Experimental results

Ca (Fm-3m, polycrystal, 295 K): Fractional rise in the lengthwise resistance of a polycrystalline Ca wire per kg/cm2 of elastic uniaxial tension along the wire (positive = resistance increases; tension, not a pure shear; not corrected for the wire's change of length and cross-section) | lab-measured | value 8.37 1e-6 per kg/cm2